Bandgap
- Cs2MnP2Se6: 2.19 eV
- CsCa2Nb3O10: 3.65 eV
- Cs4Cd(BiCl6)2: 3.2 eV
- CsPbBr2.1Cl0.9: 2.47 eV
- CsAgCl2: 4.17 eV
- Cs2MgSn3Se8: 1.92 eV
- Cs2SnCl2.97Br3.03: 3.59 eV
- Cs3Sb2Br9: 2.36 eV
- Cs2TeI6: 1.5 eV
- Cs5Cu3Cl6I2: 3.74 eV